Task: give the experimental result for Yb3TaO7 (Fm-3m, 97.8% dense).
Answer: Young's modulus 199 GPa

Q: What Young's modulus has been measured for Zn(GaO2)2 (Fd-3m, polycrystal)?
A: 227 GPa.

Q: What Young's modulus has been measured for Ho4Hf3O12 (Fm-3m, 295 K)?
A: 210 GPa.

Q: What Young's modulus has been measured for BaNb2Bi2O9 (I4/mmm, polycrystal, 96% dense)?
A: 107.7 GPa.

Task: give the experimental result for Y3Al5O12 (Ia-3d, 295 K).
Answer: Young's modulus 283 GPa

Task: give the experimental result for Ti2AlN (P63/mmc, polycrystal).
Answer: Young's modulus 285 GPa

Q: What Young's modulus has been measured for La2Zr2O7 (Fd-3m, polycrystal, 98.75% dense)?
A: 204.6 GPa.

Q: What Young's modulus has been measured for Fe3Si (Fm-3m)?
A: 228 GPa.